The energy gap in CsPbBr1.5Cl1.5 amounts to 2.72 eV. With an energy gap of 2.32 eV, lead(II) iodide is a semiconductor. Lead hafnate (PbHfO3) exhibits an energy gap of 3.4 eV. The energy gap of Bi2Pb is 0 eV, as it is metallic. It takes 0.46 eV to lift an electron across the energy gap of dicalcium plumbide (Ca2Pb). The conduction band of Pb2GeSe4 lies approximately 1.42 eV above its valence band. The accepted value for the energy gap of Pb3Nb4O13 is 2.95 eV. Sr0.25Pb1.75GeSe4 has a 1.45 eV energy gap. For TlPb2Br3I2, the energy gap is around 2.53 eV. The accepted value for the energy gap of Sr1.31Pb0.69GeSe4 is 1.65 eV.